| Compound | $E_g$ (eV) |
|---|---|
| K₂SbF₂Cl₃ | 4.01 |
| rubidium tetrachloroaurate(III) | 2.37 |